Gap
- Bi₂CrO₆: 2.05 eV
- CrAsRh: 0 eV
- CrPS₄ (C2): 2.0 eV
- CrFeAs: 0 eV
- Cr₃B₄: 0 eV
- chromium orthovanadate (CrVO₄): 2.6 eV